Cs2SnCl6 possesses a gap of 3.9 eV.

What is the gap of Cs2AgTlCl6? It is 1.96 eV.

CsSnBr0.99Cl2.01 has a gap of 2.42 eV.

It takes 2.2 eV to lift an electron across the gap of CsSmGeSe4.

Cs2AgTlBr6 is known to have a gap of 0.95 eV.

The accepted value for the gap of CsBa2Nb3O10 is approximately 3.25 eV.

CsEuBr3 has a 2.9 eV gap.

It takes around 1.42 eV to lift an electron across the gap of CsCuZrS3.

The valence and conduction bands of Cs2PtCl6 are separated by about 2.16 eV.

Cs2Mo12Se14 is metallic, so its gap is 0 eV.